calcium stannate
Energy gap: 4.4 eV

BiB2O4(OH)
Energy gap: 4.28 eV

stannic oxide
Energy gap: 3.6 eV

SrSn(PO4)2
Energy gap: 3.76 eV

BaTeH2(OF2)2
Energy gap: 5.9 eV

gadolinium aluminium garnet
Energy gap: 5.87 eV